Mn2AlB2
Energy gap: 0 eV

AgMnO2
Energy gap: 1.43 eV

MnSiN2
Energy gap: 3.5 eV

ErMnO3
Energy gap: 1.6 eV